For ReSeS, the band gap is about 1.39 eV. Hf0.3Ti0.7Se2's band gap is 0.1 eV. LaSeF (P4/nmm) (Eg = 2.2 eV) is a semiconductor. Cu2EuGeSe4 is a semiconductor with a band gap of 1.74 eV. For CdTl2SnSe4, Eg = 1.39 eV. TlSbSe2 (Eg = 0.82 eV) is a semiconductor. The accepted value for the band gap of Sr2Sb2Se3O2 is approximately 1.72 eV. Mo4Ru2Se8 and Gd4O4Se3 have band gaps of 1.3 and 1.46 eV, respectively. InMo3Se3 is a metal (Eg = 0 eV).